CeIr3B2 is a metal (E_g = 0 eV). Ir2Si2Th has no gap: it is a metal. Eu2Ga3Ir is metallic, so its gap is 0 eV. Iridium diarsenide has a gap of around 1.0 eV. The gap of Ir2Y3 is 0 eV, as it is metallic. What is the gap of ErIr4B4? It has none, as it is a metal. Bismuth iridate is a metal, with no gap. What is the gap of Ge10Ir4Lu5? It has none, as it is a metal. The gap of Ir3La7 is 0 eV, as it is metallic. Consider tetraindium triselenide, which has a gap of around 0.65 eV.